How wide is the band gap in K₂FeGe₃Se₈? It's 1.95 eV.

For SnTe(PbSe)₄, $E_g$ = 0.14 eV.

Another example is Li₂HgSnSe₄, with a band gap of approximately 1.93 eV.

The band gap of HfS1.36Se0.64 is 1.66 eV.

It takes approximately 2.2 eV to lift an electron across the band gap of CsSmGeSe₄.

What is the band gap of barium triselenide? It is approximately 1.6 eV.